Some typical values of the band-gap energy are 2.28 eV for CdIn2S4, 2.5 eV for CdDy2S4, 2.01 eV for CsCdTmTe3, 1.7 eV for AgCd2GaSe4, 2.42 eV for CdS (wurtzite), 0.2 eV for Cd0.277Hg0.723Te, 4.39 eV for Cd3Se3O10, 0 eV for Ag5Cd8, 4.77 eV for K2Cd(SeO3)2 and 2.96 eV for Pb0.1Cd0.9I2.